The band gap of CsIO3 is approximately 4.2 eV.

With a band gap of 2.29 eV, Li2PdO3 is a semiconductor.